Sr2ZnTeO6 possesses a bandgap of approximately 4.14 eV.

The bandgap in Sr2InO3CuSe amounts to around 1.88 eV.

What is the bandgap of Sr3.00N0.92O0.060Sb1.00? It is around 1.15 eV.

Consider SrCuSF, which has a bandgap of 3.1 eV.

Going from Ba0.42Sr0.58Si2 to strontium pyroantimonate, the bandgap rises from 1.17 eV to 4.0 eV.

Distrontium iridium tetroxide (Sr2IrO4) is known to have a bandgap of approximately 0.62 eV.

Strontium gallate possesses a bandgap of 4.7 eV.

With a bandgap of around 4.0 eV, SrSn0.8Al0.2O3 is a wide-gap material.

Sr2InSbO6 is a wide-gap material. Its bandgap is about 4.2 eV.